Zirconium diselenide (ZrSe2) has a band gap of about 1.2 eV.

The band gap of Zr2SeC is 0 eV, as it is metallic.

Zirconium monoarsenide has no band gap: it is a metal.

It takes 6.5 eV to lift an electron across the band gap of zirconium orthosilicate (ZrSiO4).